Ba2B5O9Cl (Eg = 6.56 eV) is an insulator.

It takes 2.15 eV to lift an electron across the band gap of LiVCuO4.

Another example is BaIrO3, with a band gap of about 0.15 eV.

Li2MgGeO4 is an insulator with a band gap of 5.47 eV.

LiNb0.55Ta0.45O3 is characterized by a band gap of 3.97 eV.

Pb2V2Se2O11 exhibits a band gap of 2.39 eV.

The band gap in PbO (tetragonal) amounts to about 1.9 eV.

Another example is Y4O4Se2.83, with a band gap of about 1.28 eV.

Ag2MoO4 has a band gap of approximately 3.38 eV.

Sm2Ti2O7 has a band gap of about 3.5 eV.